Values from experiment

- YFe3 (R-3m, polycrystal): Curie temperature (ferrimagnetic order, Gd antiparallel to Fe) of Y1-xGdxFe3 with all Y replaced by Gd (x = 1, GdFe3), up from 533 K at x = 0: value (experimental) 721 K
- Sr2CrOsO6 (R-3, powder): Ferrimagnetic Curie temperature of Sr2CrOsO6 with negligible Cr/Os antisite disorder (below 0.1%): the antisite-free reference against which disordered samples are compared: value (experimental) 725 K